[experimental] Cr23C6 (Fm-3m): Slope of the measured volume per atom (cell volume over 116 atoms) of Cr23-xFexC6 against the Fe fraction of the metal atoms, x/23, from a linear fit to Shaw and Quarrell's data on carbides formed in steels: V = 10.385 - 0.390 (x/23) Å^3. Negative means that the lattice shrinks as Fe replaces Cr: value = -0.39 Å^3 per atom per unit Fe fraction x/23